The band gap in Cs3Bi2Cl9 amounts to 3.28 eV.

The accepted value for the band gap of Bi2Te2Se is around 0.3 eV.